CuH3C4IN exhibits a band gap of 2.28 eV. For NaHfCuSe3, the band gap is 1.3 eV. For CuGa3Se5, the band gap is 1.82 eV. The band gap of Cs4CuSb2Cl12 is about 1.0 eV. Eu2CuO4 exhibits a band gap of approximately 1.7 eV. Consider Cu2BaSnS4, which has a band gap of about 1.95 eV.